{"formula": "CeAu2Si2 (I4/mmm, by magnetic measurements, at low temperature)", "source": "lab-measured", "magnetic order": "antiferromagnetic"}
{"formula": "Ce(NiGe)2 (I4/mmm)", "source": "lab-measured", "magnetic order": "none"}
{"formula": "PuB4 (P4/mbm, down to 4 K, by nuclear magnetic resonance, on a powder and a single crystal)", "source": "lab-measured", "magnetic order": "none"}
{"formula": "ZnCr2Se4 (I41/amd, powder, tetragonal distorted spinel)", "source": "lab-measured", "magnetic order": "antiferromagnetic"}
{"formula": "HoB2C2 (P4/mbm, with antiferroquadrupolar order, at low temperature)", "source": "lab-measured", "magnetic order": "antiferromagnetic"}
{"formula": "Sr2CrO4 (I4/mmm, in a collinear Néel pattern, at 20 K, by resonant x-ray scattering, on a film)", "source": "lab-measured", "magnetic order": "antiferromagnetic"}
{"formula": "EuZnGe (P63/mmc, mainly helical, k = (0, 0, 0.4), at 5 K, by resonant x-ray scattering, on a single crystal)", "source": "lab-measured", "magnetic order": "antiferromagnetic"}
{"formula": "Ni2MnAl (Fm-3m, of the Mn moments, for Mn)", "source": "lab-measured", "magnetic order": "ferromagnetic"}
{"formula": "RuO2 (P42/mnm, down to 1.5 K, by neutron diffraction and muon spectroscopy, on single crystals and a powder)", "source": "lab-measured", "magnetic order": "none"}
{"formula": "Ni2InSbO6 (R3, powder, trigonal corundum-related Ni3TeO6 type)", "source": "lab-measured", "magnetic order": "antiferromagnetic"}
{"formula": "PrRh3C (Pm-3m, at 2 K, from magnetic susceptibility and magnetisation, on a polycrystal)", "source": "lab-measured", "magnetic order": "none"}
{"formula": "ErSi2Ni (Cmcm, of the Er moments, by magnetic measurements, on a polycrystal, at low temperature, for Er)", "source": "lab-measured", "magnetic order": "antiferromagnetic"}
{"formula": "MnPd5P (P4/mmm, tetragonal anti-CeCoIn5 type)", "source": "lab-measured", "magnetic order": "ferromagnetic"}
{"formula": "CaV2O5 (Pmmn, with a spin-singlet ground state, by magnetisation and electron spin resonance)", "source": "lab-measured", "magnetic order": "none"}
{"formula": "YCr6Ge6 (P6/mmm, down to 0.4 K, from the heat capacity, on a single crystal)", "source": "lab-measured", "magnetic order": "none"}
{"formula": "Sr2YbRuO6 (P21/c, powder, monoclinic double perovskite, 10 K)", "source": "lab-measured", "magnetic order": "antiferromagnetic"}
{"formula": "TmAgGe (P-62m, hexagonal ZrNiAl type (ordered Fe2P))", "source": "lab-measured", "magnetic order": "antiferromagnetic"}
{"formula": "KMnBi (P4/nmm, with a magnetic cell equal to the crystal's, by neutron diffraction)", "source": "lab-measured", "magnetic order": "antiferromagnetic"}
{"formula": "CrO6OsSr2 (R-3, at 5 K, by neutron diffraction, on a powder)", "source": "lab-measured", "magnetic order": "ferrimagnetic"}
{"formula": "U2Rh2Pb (P4/mbm, tetragonal Mo2FeB2 type)", "source": "lab-measured", "magnetic order": "antiferromagnetic"}
{"formula": "CeRu2Al2B (P4/mmm, powder, tetragonal, 1.5 K)", "source": "lab-measured", "magnetic order": "ferromagnetic"}
{"formula": "CoAl2O4 (Fd-3m, powder, spinel, 3 K)", "source": "lab-measured", "magnetic order": "antiferromagnetic"}
{"formula": "Hf2Ni2Sn (P42/mnm, by magnetic susceptibility)", "source": "lab-measured", "magnetic order": "none"}
{"formula": "HoCuAs2 (P4/nmm, of the Ho moments, in an incommensurate pattern, k = (0.121, 0.041, 0.376), at 1.5 K, by neutron diffraction, on a polycrystal, for Ho)", "source": "lab-measured", "magnetic order": "antiferromagnetic"}